Reported measurements

Experiments find that C2H7O4N5 (P21/c, 100 K) has a unit cell of 9.01 Å³ per atom.
Experiment gives ZnCr2O4 (Fd-3m, powder, 295 K) a unit cell of a = 8.33 Å.
Experiments find that KNbO3 (Pm, nanostructure, 298 K) has a unit cell of c = 4.017 Å.
Experiments find that Yb2CuTe2S2O14 (P-1, 100 K) has a unit cell of 13.93 Å³ per atom.
Experiments find that Nb0.573Mn0.783Co1.644 (Fd-3m) has a unit cell of a = 6.735 Å.
Experiment gives Dy3CoGe2 (Pnma, polycrystal) a unit cell of a = 11.431 Å, b = 4.15 Å, c = 11.04 Å.
Experiments find that ErMn2 (P63/mmc) has a unit cell of a = 5.281 Å, c = 8.621 Å, 17.35 Å³ per atom.
Experiments find that CsAlTiO4 (Imma) has a unit cell of a = 8.968 Å, b = 5.732 Å, c = 9.961 Å.
Experiment gives Al(HO)3 (P212121) a unit cell of c = 7.256 Å.
Experiments find that C7H7N2O3 (P-1, 100 K) has a unit cell of 9.12 Å³ per atom.
Experiments find that Ho2Ni2In (Cmmm, powder, orthorhombic Mn2AlB2-type, 20.2 K) has a unit cell of a = 3.918 Å, b = 14.202 Å, c = 3.671 Å.
Experiments find that RbAmCO5 (P63/mmc) has a unit cell of a = 5.12 Å, c = 10.46 Å, 14.84 Å³ per atom.
Experiments find that CeIn7Pt2 (I4/mmm) has a unit cell of a = 4.589 Å, c = 21.53 Å.
Experiments find that Er4P6H3C3O18 (I213, 150 K) has a unit cell of a = 13.431 Å, 17.82 Å³ per atom.
Experiments find that Cs2ZrAg2Te4 (C222) has a unit cell of a = 6.508 Å, b = 15.164 Å, c = 6.518 Å, 35.74 Å³ per atom.
Experiment gives ThMnSe3 (Cmcm) a unit cell of a = 4.03 Å, b = 12.795 Å, c = 9.288 Å, 23.95 Å³ per atom.
Experiments find that H4BrN (P4/nmm) has a unit cell of a = 5.826 Å, c = 4.136 Å, 11.70 Å³ per atom.
Experiment gives YbSnPd2 (Fm-3m) a unit cell of a = 6.555 Å, 17.60 Å³ per atom.
Experiments find that MnO (Fm-3m) has a unit cell of a = 4.445 Å, 10.98 Å³ per atom.
Experiments find that InAu3 (Pmmn) has a unit cell of a = 4.746 Å, b = 5.864 Å, c = 5.168 Å.
Experiment gives PrPtSn (P-62m, powder) a unit cell of a = 7.55 Å, c = 4.126 Å.
Experiments find that Cu3Mo2O9 (Pnma, powder, orthorhombic (average structure), 290 K) has a unit cell of a = 7.685 Å, b = 6.878 Å, c = 14.65 Å.
Experiment gives Cu2H2Se2O7 (P21/c) a unit cell of 11.85 Å³ per atom.
Experiment gives NiH12Br2O14 (P-3) a unit cell of a = 7.874 Å, c = 5.423 Å, 10.04 Å³ per atom.